Reported measurements

Experiment gives ZnO (P63mc, (11-20) face) an electron affinity of 4.4 eV.